Reported measurements

As measured, VFeO4 (P2/c, powder) is found to have a bulk modulus of 174 GPa.